SbAs is metallic, so its bandgap is 0 eV.

MgTi(NiSb)2 is a narrow-gap material. Its bandgap is 0.22 eV.

The bandgap of V3Sb2 is 0 eV, as it is metallic.

With a bandgap of 4.5 eV, Ca2InSbO6 is a wide-gap material.

ZrIrSb possesses a bandgap of 1.9 eV.

The valence and conduction bands of Ba4SiSb2Se11 are separated by 1.43 eV.